Tb2O3 has a 3.8 eV band gap.

Lu0.5Tb0.5VO4 (E_g = 3.0 eV) is a semiconductor.

The accepted value for the band gap of SrTa2O6 (orthorhombic) is 4.4 eV.

With a band gap of approximately 4.81 eV, Sr4Ta2O9 is a wide-gap material.